Table 7. Bandgap of some solids
Material	E_g (eV)
BaAl₂O₄	5.8
CuAl0.5Ga0.5O2	2.84
CuAlCl₄	4.39
Li₅AlSe₄	3.65